Gd₂O₃ has a band gap of about 5.3 eV.

The valence and conduction bands of Gd1.05Sc0.95Se3 are separated by approximately 1.2 eV.

Take the band gap of Gd₂Ti₂S₂O₅ to be approximately 1.88 eV.

How wide is the band gap in Gd₂CCl₂? It's 0.39 eV.